Band gap
- AgAlSe2: 2.55 eV
- Cu0.8Ag0.2In5S8: 1.34 eV
- PrAg2In: 0 eV
- Ag2GeS3: 1.98 eV
- Ag3Sn: 0 eV
- AgBi(PSe3)2: 1.4 eV
- AgAl0.2Ga0.8O2: 2.31 eV
- Ag0.25Zn0.75: 0 eV
- Ba3In2Ag2Se2O5: 1.44 eV
- Cs2AgF4: 2.2 eV